ScSi
Band gap: 0 eV

HfIrSi
Band gap: 0 eV

KEuSiS4
Band gap: 1.72 eV

Ba0.42Sr0.58Si2
Band gap: 1.17 eV

Ca3SiO
Band gap: 0.87 eV

U2Co3Si5
Band gap: 0 eV

B6Si
Band gap: 0.5 eV

LaSi10
Band gap: 0 eV

LaCo9Si4
Band gap: 0 eV

Si
Band gap: 1.12 eV